Sr2CrReO6 (Fm-3m, film, 200 K): Re spin moment (negative is antiparallel to the Cr spin) at 200 K and 3.5 T near in-plane, not fully saturated, at 0.17% tensile (001) biaxial strain, the nominally relaxed reference of a strain series | experimental | value -0.77 muB per Re